The bandgap in V₂PbO₆ amounts to around 2.6 eV.

For Pb₃Y, the bandgap is zero.

It takes 2.0 eV to lift an electron across the bandgap of Pb₇S₂Br₁₀.

Pb0.83Sn0.17Se has a bandgap of about 0.11 eV.

Pb₂P₂Se₆ has a wider bandgap (1.88 eV) than SnTe(PbSe)₄ (0.14 eV).